Reported measurements

Researchers measured TbSi2Ru2 (I4/mmm, of the Tb moments, for Tb) and found that its Néel temperature is 57 K.

When LiFeGe2O6 (P21/c) is measured, the Néel temperature is 20.2 K.

When Sr2F2Fe2OS2 (I4/mmm, by magnetisation measurement, on a polycrystal) is measured, the Néel temperature is 106 K.

Researchers measured CeAuAl3 (I4mm, by heat capacity, on a polycrystal) and found that its Néel temperature is 1.32 K.